Ca5Al2Sb6's band gap is 0.5 eV. CaBi2 is a metallic conductor, and has no band gap. The band gap of CaGe3 is 0 eV, as it is metallic. CaHg5 is a metal ($E_g$ = 0 eV). Calcium iodide (CaI2) is known to have a band gap of approximately 6.0 eV. Ca2InSbO6 ($E_g$ = 4.5 eV) is a wide-gap material.